The conduction band of CaCd₂P₂ lies about 1.58 eV above its valence band.

Cd0.2595Hg0.7405Te is known to have a gap of about 0.16 eV.

Eg(Cd₂Ta₂O₇) = 3.35 eV.

Consider Cd0.277Hg0.723Te, which has a gap of about 0.2 eV.